Energy gap
- Zr75Rh25: 0 eV
- zirconium (Zr): 0 eV
- Ge2Zr: 0 eV
- BaZr0.8Sn0.2O3: 4.5 eV
- Zr3Pb: 0 eV
- Zr5Si3: 0 eV